- C6Cl4O2 (P21/c): formation enthalpy (measured) -298 kJ/mol
- Se0.9Te0.1 (P3121): formation enthalpy (measured) -0.9832 kJ/mol
- CeNi5 (P6/mmm, powder): formation enthalpy (measured) -168.6 kJ/mol
- Pr2O3 (P-3m1, powder, 298 K): formation enthalpy (measured) -1810 kJ/mol
- ZnCl2 (Pna21, at 298 K): formation enthalpy (measured) -415.1 kJ/mol
- TiB2 (P6/mmm, 298 K): formation enthalpy (measured) -314.9 kJ/mol
- CaMg2 (P63/mmc): formation enthalpy (measured) -39.42 kJ/mol
- Na2S2O4 (P2/c, 298.15 K): formation enthalpy (measured) -1232 kJ/mol
- C4H9NO3 (P212121): formation enthalpy (measured) -776.3 kJ/mol
- Cu3AsSe4 (I-42m, at 298 K, by electromotive force measurements): formation enthalpy (measured) -150 kJ/mol
- NaReO4 (I41/a): formation enthalpy (measured) -1057 kJ/mol
- P4O6 (P21/m): formation enthalpy (measured) -1600 kJ/mol
- C5H4O2S (C2/c, 298.15 K): formation enthalpy (measured) -353.7 kJ/mol
- YGa2 (P6/mmm, give or take 0.024, by direct synthesis calorimetry): formation enthalpy (measured) -204 kJ/mol
- SnTe (Fm-3m, 298 K): formation enthalpy (measured) -60.67 kJ/mol
- NaHg2 (P6/mmm, powder, 291 K): formation enthalpy (measured) -78.24 kJ/mol
- Li15Si4 (I-43d, by scanning calorimetry of its transformation): formation enthalpy (measured) -436 kJ/mol
- Er0.22Yb0.78PO4 (I41/amd, 298 K): formation enthalpy (measured) -1944 kJ/mol
- Co2MnSi (Fm-3m, at 298 K, by direct synthesis calorimetry): formation enthalpy (measured) -169 kJ/mol
- AgF (Fm-3m): formation enthalpy (measured) -206.1 kJ/mol
- SnPt3 (Pm-3m, give or take 0.022, at 298 K, by direct calorimetry): formation enthalpy (measured) -200 kJ/mol
- CoS2 (Pa-3): formation enthalpy (measured) -153 kJ/mol
- Zn3P2 (P42/nmc, 298 K): formation enthalpy (measured) -160 kJ/mol
- Ga2O3 (C2/m, 298 K): formation enthalpy (measured) -1089 kJ/mol